Take the band gap of Sr2Cu(ClO)2 to be around 2.0 eV.

Copper(I) ferrite (CuFeO2) has a band gap of 1.5 eV.

MnCu2GeSe4 is a semiconductor. Its band gap is around 1.48 eV.

What is the band gap of Cu3Au? It has none, as it is a metal.